With an energy gap of approximately 1.36 eV, CsTe2O6 is a semiconductor. K0.3MoO3 (Eg = 0.15 eV) is a narrow-gap material. Another example is SnO, with an energy gap of around 0.7 eV. The valence and conduction bands of Sr5Nb4O15 are separated by 4.04 eV.